For SiSbTe₃, the bandgap is 0.6 eV.

The accepted value for the bandgap of Bi₂TeSe₂ is 0.25 eV.

PbBi₄Te₇'s bandgap is 0.2 eV.

CuTe₂Cl is known to have a bandgap of 1.2 eV.